Laboratory data

Researchers measured Er2Si2O7 (P21/c, powder, type D monoclinic, b, setting, 300 K) and found that its unit cell is b = 5.56 Å.
When NiAl (Pm-3m, polycrystal) is measured, the unit cell is a = 2.88 Å.